Cu(ReO4)2 (C2/m, 295 K) by measurement -> unit cell b = 5.58 Å
NpAs (Fm-3m) by measurement -> unit cell a = 5.82 Å, 24.7 Å³ per atom
C7H5F2NO (P21, 123 K) by measurement -> unit cell a = 4.47 Å, b = 8.49 Å, c = 8.88 Å
YbPt2 (Fd-3m) by measurement -> unit cell a = 7.38 Å, 16.8 Å³ per atom
LiAg2Ge (Fm-3m) by measurement -> unit cell a = 6.33 Å, 15.8 Å³ per atom
YRh3B0.25C0.75 (Pm-3m) by measurement -> unit cell a = 4.14 Å
NdFeAsO (P4/nmm) by measurement -> unit cell c = 8.6 Å
Na4Fe2P3O12 (R-3c, 293 K) by measurement -> unit cell a = 8.95 Å, c = 21.28 Å, 11.7 Å³ per atom
ZrBr2.87 (P63/mcm) by measurement -> unit cell c = 6.32 Å
HgCu2GeTe4 (I-42m) by measurement -> unit cell a = 6.11 Å
ScAlAu2 (Fm-3m) by measurement -> unit cell a = 6.53 Å
Li3AlSiO5 (Pna21, 296 K) by measurement -> unit cell a = 5.33 Å, b = 15.55 Å, c = 4.78 Å, 9.9 Å³ per atom
HoRh6Ge4 (P-6m2) by measurement -> unit cell c = 3.79 Å
CaTiGeO5 (P21/c, 293 K) by measurement -> unit cell c = 7.16 Å
Cu (Fm-3m) by measurement -> unit cell a = 3.59 Å, 11.6 Å³ per atom
NaNbO3 (Pca21) by measurement -> unit cell a = 5.55 Å, b = 5.49 Å, c = 15.46 Å, 11.8 Å³ per atom